MgZn₅ is a metallic conductor, and has no band gap. With a band gap of around 2.7 eV, ZnS₂ is a semiconductor. Gd₂TiZnO₆ is a wide-gap material with a band gap of 3.8 eV. RbZn₂BO₃Cl₂ has a wider band gap (6.26 eV) than ZnV₂O₆ (2.09 eV). La₂TiZnO₆'s band gap is 3.9 eV. The band gap of Bi₂ZnOB₂O₆ is 3.03 eV. The band gap of CsZnErTe₃ (2.12 eV) is narrower than that of Zn0.88Mn0.12Te (2.32 eV). The conduction band of Zn₃GaInS₆ lies 3.26 eV above its valence band.